The gap in Sr3Ti2O7 amounts to around 3.2 eV. The gap in TiSiRu2 amounts to approximately 0.24 eV.